Table 4. Band-gap energy of some solids
Material	Eg (eV)
Rb2SnCl6	4.42
Hg3Bi2S2Cl8	3.26
Cs2SnI5.28Cl0.72	1.38
CuBiSeCl2	1.33
CsTl0.9Cl3	2.5
Ba2B5O9Cl	6.56
Cu6PS5Cl	2.22
Cs3Sb0.26Bi1.74Cl9	2.95
Cs2SnCl2.57Br3.43	3.51
PbVO3Cl	2.25